Bandgap
- EuAuSb: 0 eV
- K₂EuGeSe₅: 1.84 eV
- LaS0.254Se0.746F: 2.28 eV
- BiB₂O₄F: 4.43 eV
- Pb₂TiOF(SeO₃)₂Cl: 3.34 eV
- NbO₂F: 3.2 eV
- LaFS0.11Se0.89: 2.23 eV
- LaFS0.81Se0.19: 2.53 eV
- NdSF: 2.6 eV
- RbF: 10.3 eV